The valence and conduction bands of NiOOH are separated by approximately 1.75 eV.

Lu₂O₂Bi is metallic, so its bandgap is 0 eV.

Silver metaniobate (AgNbO₃) exhibits a bandgap of about 2.8 eV.

For Bi₂Fe₄O₉, Eg = 2.1 eV.

The conduction band of Zn0.76Ga0.24N0.24O0.76 lies around 2.83 eV above its valence band.

With a bandgap of around 4.0 eV, barium monoxide is a wide-gap material.